Experimental results

Researchers measured Sc6FeTe2 (P-62m, by resistivity, magnetisation and heat capacity, on a polycrystal) and found that its superconducting temperature is 4.7 K.

Researchers measured Nb3Se4 (P63/m) and found that its superconducting temperature is 2.3 K.

Researchers measured FeSe (P4/nmm, in the orthorhombic phase that forms below about 90 K, from zero resistivity, on a single crystal) and found that its superconducting temperature is 9.3 K.

When CaSb2 (P21/m, by heat capacity, on a single crystal) is measured, the superconducting temperature is 1.5 K.

Researchers measured LaPt2Si2 (P4/nmm, with a charge-density wave that sets in at 122 K) and found that its superconducting temperature is 1.8 K.

Researchers measured MgNi3C (Pm-3m, by heat capacity, on a polycrystal) and found that its superconducting temperature is 7.6 K.

When LaB2Ir3 (P6/mmm) is measured, the superconducting temperature is 1.6 K.

Researchers measured TaRuSi (Ima2, by magnetic susceptibility, on a polycrystal) and found that its superconducting temperature is 3.9 K.

Researchers measured La7Ir3 (P63mc, by heat capacity, on a single crystal) and found that its superconducting temperature is 2.4 K.

Researchers measured YNi2B2C (I4/mmm, from the heat capacity, on a polycrystal) and found that its superconducting temperature is 16 K.

When OsB2 (Pmmn, by heat capacity, on a single crystal) is measured, the superconducting temperature is 2.1 K.

Researchers measured La3Al (Pm-3m, roughly, by heat capacity, on a single crystal) and found that its superconducting temperature is 6.1 K.